Cu0.75Ni0.25 has a band gap of 0 eV. It is a metal.

LaNi2Cu3 has no band gap: it is a metal.

The band gap of CdCNi3 is 0 eV, as it is metallic.

HfNiSn is a narrow-gap material whose band gap is 0.49 eV.

CeNi is a metal ($E_g$ = 0 eV).

La7Ni3 has no band gap: it is a metal.

UNi2Si2 is metallic, so its band gap is 0 eV.

Take the band gap of BaY2NiO5 to be 2.3 eV.

Take the band gap of TmNiSb to be 0.26 eV.

It takes about 3.17 eV to lift an electron across the band gap of Sr2NiWO6.